YOs3B2
Energy gap: 0 eV

yttrium diboride (YB2)
Energy gap: 0 eV

Ge2Y
Energy gap: 0 eV

strontium yttrate
Energy gap: 6.1 eV

yttrium(III) hydride (YH3)
Energy gap: 2.45 eV

YVSe2O8
Energy gap: 2.7 eV

Ir3Y
Energy gap: 0 eV

Rh2Y3
Energy gap: 0 eV

Rh3Y7
Energy gap: 0 eV

Y0.667Cu3Ti4O12
Energy gap: 1.8 eV